Another example is Bi0.5Na0.5TiO3, with a gap of 3.3 eV. Another example is bismuth selenoiodide, with a gap of 1.32 eV.